$E_g$(La5As2S9Cl3) = 2.87 eV.

Rb7Sb3Cl16 has a 3.27 eV band gap.

The conduction band of strontium chloride lies around 7.5 eV above its valence band.

Hg3Te2Cl2 exhibits a band gap of around 2.63 eV.

For Sr2ZnO2Cl2, the band gap is approximately 3.66 eV.

Vanadium oxymonochloride (VOCl) is characterized by a band gap of about 2.0 eV.